Table 7. Band gap of some solids
Material	$E_g$ (eV)
Ta₃Au	0
CaAu₅	0
AuPb₂	0
ScAu	0
Cs₃AuP₂Se₈	2.24
AlAu₄	0